Ag₂CrO₄ exhibits a forbidden gap of around 1.8 eV. DyNbO₄ is characterized by a forbidden gap of about 4.93 eV.